Table 9. Band gap of some solids
Material	$E_g$ (eV)
Cu2GeS1.8Se1.2	1.43
Cs2HgSn3Se8	1.96
Cu2GeS2.4Se0.6	1.57
Gd2SnSe5	1.7
Cs2CdGe3Se8	2.49
Cs2HgSe2	2.9